Terbium(IV) oxide (TbO2) is a semiconductor whose band gap is 2.0 eV. Going from tritin tetraoxide (Sn3O4) to RbPbCO3F, the band gap rises from 2.9 eV to 4.1 eV. Uranium dioxide (E_g = 2.1 eV) is a semiconductor.